Calcium gadolinium aluminate is a wide-gap material. Its energy gap is around 4.5 eV. Elemental gadolinium (Gd) is a metallic conductor, and has no energy gap. Another example is gallium selenide, with an energy gap of about 2.05 eV. ScGa₃ has an energy gap of 0 eV. It is a metal.